The band gap of In0.4Ga1.6HgSe4 is around 1.99 eV. What is the band gap of Cd0.2595Hg0.7405Te? It is 0.16 eV. Another example is mercury monoxide, with a band gap of 2.2 eV. Hg3S2I2 exhibits a band gap of around 2.25 eV. The valence and conduction bands of Cs2HgGe3S8 are separated by 3.27 eV. For Cd2Hg2Br2S2, Eg = 2.41 eV. The accepted value for the band gap of mercury thiochromite (HgCr2S4) is 1.4 eV. With a band gap of 4.4 eV, mercury dichloride (HgCl2) is a wide-gap material. Cd4HgTe5 exhibits a band gap of about 1.05 eV. Another example is BaHgGeSe4, with a band gap of about 2.49 eV.